Forbidden gap
- NbRe: 0 eV
- NbAgSe2O7: 3.12 eV
- Nb2O5: 3.4 eV
- NbNi2Ga: 0 eV
- NaNbO3: 3.4 eV
- Lu3NbO7: 3.8 eV
- Nb4AlC3: 0 eV
- EuNbO4: 4.73 eV
- Nb3Rh: 0 eV
- Bi3TiNbO9: 3.1 eV